The valence and conduction bands of CsAgCl2 are separated by around 4.17 eV. What is the energy gap of LaAgSb2? It has none, as it is a metal. Take the energy gap of Ag2ZnSiS4 to be 3.28 eV. Another example is CuAgZnSnS4, with an energy gap of 1.4 eV.